The energy gap in Ba1.8H2.6I amounts to approximately 3.1 eV.

BaHgSnSe₄ is known to have an energy gap of 1.98 eV.